Table 1. Band gap of some solids
Material	E_g (eV)
Co₃In₂S₂	0
mercury thiogallate (HgGa₂S₄)	2.84